Reported measurements

compound	value (experimental) [GPa]
Na (Im-3m, bcc to fcc): bcc to fcc	65
SnO2 (P42/mnm): Pressure at which rutile SnO2 is seen to transform to the orthorhombic CaCl2-type (Pnnm) structure on hydrostatic compression at room temperature	12.6
SrCuO2 (P4/mmm, powder): Bulk modulus B = -dp/dlnV (V the unit-cell volume) of infinite-layer Sr0.9La0.1CuO2 under hydrostatic pressure near zero pressure; positive means the cell shrinks, by about 0.85% per GPa	117
CaS (Fm-3m): Zero-pressure bulk modulus B0 = -V dP/dV of rock-salt CaS, from the measured fall of volume under static compression (equation of state with B' = 4.2)	64
CePt3Si (P4mm, powder, tetragonal, non-centrosymmetric): suppression of antiferromagnetic order (AFM to paramagnetic), complete above this pressure	0.7
B (R-3m, powder): Zero-pressure isothermal bulk modulus describing how the cell volume of beta-rhombohedral boron (R-105, not the alpha form) shrinks under pressure up to 30.7 GPa (fit with K' = 4.3); the hexagonal a axis is less compressible than c	205
Si (Cmcm): Zero-pressure bulk modulus of silicon in the diamond-cubic structure (absolute value; up from 91 GPa in the Cmcm Si24 structure)	97.9
MnTe2 (Pa-3, powder): Resistance of the MnTe2 cell volume to hydrostatic compression (not biaxial strain): zero-pressure bulk modulus -V dP/dV from a Murnaghan fit with pressure derivative 8.8, up to about 9 GPa; positive means that the cell shrinks under pressure	34.6
BaFeO3 (Pm-3m, powder): Zero-pressure bulk modulus K0 of cubic BaFeO3, from its compression up to 50 GPa	120
ScS (Fm-3m): Resistance of rock-salt ScS's volume to pressure, as the bulk modulus B = -V dP/dV from diamond-anvil compression (positive: the volume shrinks as pressure rises; uncertainty 11 GPa)	103
EuCo2As2 (I4/mmm, powder, ThCr2Si2 type to collapsed structure, 300 K): second-order structural collapse, from Eu valence inflection	4.6
AlAs (F-43m): Pressure per unit fractional decrease in volume of zinc-blende AlAs at zero pressure (bulk modulus B0 = -V dP/dV, ±4 GPa), from the measured pressure-volume equation of state	74
B13N2 (R-3m, 300 K): Zero-pressure bulk modulus, -V dP/dV, from a Birch fit of cell volume against quasi-hydrostatic pressure up to 30 GPa at room temperature, with its pressure derivative fixed at 4.0	200
Xe (Fm-3m, 295 K): Pressure at which the gradual martensitic fcc-to-hcp transition of solid xenon begins on compression at room temperature, with distinct hcp reflections appearing above it	4.9
Nb3Al (Pm-3n): Pressure above which the measured volume-pressure curve of cubic A15 Nb3Al shows a compressibility anomaly (isostructural, with no change of space group; compressed up to 39.5 GPa)	19.2
LuVO4 (I41/amd, powder, zircon, 300 K): onset of zircon to scheelite on compression	8.9
SnAu5 (R32): Slope of uniaxial stress against axial strain in Au5Sn at room temperature (Young's modulus; tensile stress and strain positive), derived from the nanoindentation modulus with a literature Poisson's ratio. Not resolved along [1-100]	76
Fe(SbS2)2 (Pnma): Axial modulus K0 for shortening of the 3.76 A chain axis, the stiffest (c in Pnam, b in standard Pnma), under hydrostatic pressure, 0 to 8.05 GPa; volume-like Birch-Murnaghan convention, so linear compressibility is 1/(3 K0); K' = 2.5	117
AgGaS2 (I-42d, chalcopyrite): chalcopyrite to monoclinic high-pressure phase	4.2
SnSe (Pnma, powder, alpha-SnSe (GeS type, Pnma) to beta'-SnSe (TlI type, Bbmm/Cmcm, No. 63), 300 K): critical pressure of continuous Pnma to Bbmm (Cmcm) transition, from power-law fit of refined Sn z coordinate	10.5
VSe2 (P-3m1, powder, 1T trigonal, 300 K): isostructural transition within trigonal 1T phase, from change in slope of c/a	6.7
CoSb3 (Im-3): Zero-pressure bulk modulus, -V dP/dV, from an isothermal equation of state fitted to the fall of the cell volume under pressure, for conventionally synthesised CoSb3	93.2
Sr3Sn2O7 (Cmc21, n=2 Ruddlesden-Popper, polar A2_1am): A2_1am to Pnab, first of three transitions	2
Cr2N (P-31m): Volume compression of Cr2N under pressure, given as the zero-pressure bulk modulus K0 = -V dP/dV (positive: the cell shrinks as pressure rises), from a third-order Birch-Murnaghan fit with K0' = 2.0(2.0); uncertainty 23 GPa	275